Bi0.6Sb1.4Te3
Band-gap energy: 0.18 eV

Cs3Sb1.7Bi0.3Cl9
Band-gap energy: 2.85 eV

CaBi3
Band-gap energy: 0 eV

BiTeBr
Band-gap energy: 0.62 eV

Hg4BiS2Cl5
Band-gap energy: 2.52 eV

BiCuSeO
Band-gap energy: 0.8 eV